Table 8. Band gap of some solids
Material	E_g (eV)
CsPb2Cl0.93Br4.07	3.88
Cs2PbI2Cl2	3.04
Cs4Cd(BiCl6)2	3.2
CsZnErSe3	2.63
CsBa2GeS4Cl	3.33
Cs2SnI3Br3	1.43
Cs3Bi1.34Sb0.66Br9	2.49
Cs2SnI5.28Br0.72	1.29
Cs2ZnGe3Te8	1.07
Cs2Cd3Te4	2.45